RuGe
Forbidden gap: 0.15 eV

Ru2Y
Forbidden gap: 0 eV

RuTi
Forbidden gap: 0 eV

Ru2Si3 (orthorhombic)
Forbidden gap: 1.08 eV